Measured properties

composition, source, formation enthalpy [kJ/mol]
"NiWO4 (P2/c, 298 K)", experimental, -1130